The accepted value for the bandgap of Ti0.875V0.125O2 is approximately 2.59 eV.

For CaBi4Ti4O15, the bandgap is 3.36 eV.

Ti2S is a metal ($E_g$ = 0 eV).

TiRh3 has a bandgap of 0 eV. It is a metal.

It takes about 3.79 eV to lift an electron across the bandgap of CaLa4Ti4O15.

For Sr0.97La0.03TiO3, $E_g$ = 3.12 eV.

Pb2Ti4O9F2's bandgap is 3.0 eV.

Ti0.95Sb0.05O2 is a wide-gap material. Its bandgap is about 3.1 eV.

TiB is a metal ($E_g$ = 0 eV).

Y4Ti(SeO)4 exhibits a bandgap of about 0.32 eV.